Table 2. Energy gap of some solids
Material	$E_g$ (eV)
Cu₂EuGeS₄	2.32
Ag₃SI (β)	1.11
Cu3NbS3.4Se0.6	2.44
Mo₆S₈	0